Measured properties

composition & method & magnetic order \\
\hline
MnPd3 (I4/mmm, with k = (0, 0, 1), at 10 K, by neutron diffraction, on a powder) & experiment & antiferromagnetic \\
ZnCr2Se4 (Fd-3m, normal cubic spinel) & experiment & antiferromagnetic \\
FeGe (P6/mmm, hexagonal B35 (CoSn-type) kagome) & experiment & antiferromagnetic \\
Tm2Ni12P7 (P-6, down to 2 K, by SQUID magnetometry) & experiment & none \\
Ta6Ni16Si7 (Fm-3m, down to 5 K, from the magnetic susceptibility, on a polycrystal) & experiment & none \\
FeMo2S4 (Cc, of the Fe moments, by neutron diffraction, on a powder, at low temperature, for Fe) & experiment & antiferromagnetic \\
Li3RuO4 (P2/c, at 10 K, by neutron diffraction, on a powder) & experiment & antiferromagnetic \\
PrRh2Si2 (I4/mmm, by magnetic susceptibility, on a single crystal, at low temperature) & experiment & antiferromagnetic \\
NiCl2C8H8N4 (I4122, powder, tetragonal diamond-like coordination network) & experiment & antiferromagnetic \\
Be13Yb (Fm-3c, with k = (0, 0, 0.5385), at 0.695 K, by neutron diffraction, on single crystals) & experiment & antiferromagnetic \\
TbScO3 (Pnma, orthorhombic perovskite) & experiment & antiferromagnetic \\
B4NdRh4 (P42/nmc, of the Nd moments, with moments modulated sinusoidally along [110], by neutron diffraction, at low temperature, for Nd) & experiment & antiferromagnetic \\
Sr2FeWO6 (P21/c, of the Fe moments, at low temperature, for Fe) & experiment & antiferromagnetic \\
CoFeP (Pnma, from the magnetisation) & experiment & ferromagnetic \\
YbAl2 (Fd-3m) & experiment & none \\
MnH8Cl2O4 (P21/c, down to 0.4 K, from an anomaly in thermal expansion, on a single crystal) & experiment & antiferromagnetic \\